- SrFeO3 (Pm-3m): Approximate relative volume jump ΔV/V of SrFeO3 at the first-order transition from the high-field single-Q conical spin state to the forced ferromagnetic state (about 40 T along [111], below 30 K); negative means the ferromagnetic state is smaller: value (measured) -5 x 10^-5 (relative volume change)